{"formula": "BaF2 (Fm-3m, (111) face, 77 K): Surface energy of the BaF2 (111) face: the energy cost (positive) per unit area of new surface made by cleaving a bulk crystal at -196 °C, i.e. the thick-film limit", "source": "experimental", "value [erg/cm2]": 280}